Table 9. Bandgap of some solids
Material	Eg (eV)
GeZr3	0
Ge2SeS	1.28
Na2In2GeS6	3.17
Na2GeSe3	2.6
Ge0.825Sn0.175	0.38
zirconium monogermanide	0
Cu2.06Zn1.02Ge0.57Si0.41Se4	1.54
uranium digermanide	0
Zr5Ge3	0
Cu0.665Ga0.635Ge0.36S2	2.28